formula & method & unit cell \\
\hline
Ca4Bi2O (I4/mmm) & experiment & c = 16.505 Å \\
LaNiSb3 (Pbcm, 298 K) & experiment & a = 13.097 Å, b = 6.14 Å, c = 12.127 Å, 24.38 Å³ per atom \\
MgB1.9C0.1 (P6/mmm) & experiment & a = 3.069 Å, c = 3.522 Å \\
K2SnAs2S6 (P-3, 293 K) & experiment & a = 6.717 Å, c = 7.204 Å, 25.59 Å³ per atom \\
C12H8F2IN (P-1, 173 K) & experiment & 11.66 Å³ per atom \\
Ga2S3 (Cc, powder, monoclinic ordered metal-deficient zinc blende, Cc setting) & experiment & a = 11.117 Å \\
TaN0.81O0.13 (P-62m) & experiment & a = 5.195 Å, c = 2.91 Å \\
CsHgBr3 (P32, 296 K) & experiment & a = 8.048 Å, c = 9.904 Å, 37.04 Å³ per atom \\
NiF2 (P42/mnm) & experiment & a = 4.651 Å, c = 3.084 Å, 11.12 Å³ per atom \\
C5H3N4SCl3 (P21/c, 153 K) & experiment & 14.47 Å³ per atom \\
TiO2 (P42/mnm, ceramic, rutile) & experiment & a = 4.592 Å \\
CaF2 (Fm-3m, 298 K) & experiment & a = 5.463 Å, 13.59 Å³ per atom \\